{"formula": "Ni (Fm-3m): Average magnetic moment of a Mn atom dissolved at 2 at.% in fcc Ni, approximate; positive means parallel to the host magnetization", "source": "measured", "value [muB per Mn atom]": 3}
{"formula": "Fe (Im-3m): Average local magnetic moment of a Mn solute atom in bcc Fe with 0.79 at.% Mn at room temperature (negative = antiparallel to the Fe magnetisation)", "source": "measured", "value [muB per Mn atom]": -0.82}
{"formula": "Fe (Im-3m): Local magnetic moment per Mn impurity atom in bcc Fe from polarised neutrons (positive = parallel to the Fe magnetisation; Mn content and temperature not stated)", "source": "measured", "value [muB per Mn atom]": 0.77}
{"formula": "SnTe (Fm-3m): Approximate magnetic moment added per Mn atom substituting for Sn in ferromagnetic Sn1-xMnxTe at low temperature", "source": "measured", "value [muB per Mn atom]": 4}